[experimental] Fe (Im-3m, 77 K): Saturation magnetization at 77 K of bcc Fe with 6.8 at.% Be (and 0.4 at.% Al), down from 1.76e6 A/m for pure Fe in the same work: value = 1.65 1e6 A/m